It takes about 2.84 eV to lift an electron across the energy gap of Zn5In2S8.

CuGa3S5 is a semiconductor with an energy gap of 2.4 eV.

LaS0.813Se0.187F is characterized by an energy gap of 2.53 eV.

The accepted value for the energy gap of BiCuOS0.5Se0.5 is approximately 0.89 eV.